With a band gap of about 1.8 eV, Sr2Ti0.6Mn0.4O4 is a semiconductor.

The conduction band of TiOF₂ lies 2.97 eV above its valence band.